Li₂CdSnSe₄
Bandgap: 2.2 eV

Li₂SnS₃
Bandgap: 2.38 eV

TlGaSn₂Se₆
Bandgap: 1.86 eV

Sn₃N₄
Bandgap: 1.55 eV

La₂Sn₂O₇
Bandgap: 4.5 eV

NaSnP
Bandgap: 0.95 eV

Ni₃Sn
Bandgap: 0 eV

SnO₂
Bandgap: 3.6 eV

CuInSnSe₄
Bandgap: 0.71 eV

Cs2SnI5.28Br0.72
Bandgap: 1.29 eV